Some typical values of the band-gap energy are 1.38 eV for In₂FeS₄, 2.0 eV for OsS₂, 0.99 eV for Bi₂OS₂, 3.83 eV for C₂H₈CdI₂N₄S₂, 3.45 eV for Li₂In₂GeS₆ and 1.8 eV for KCuCe₂S₆.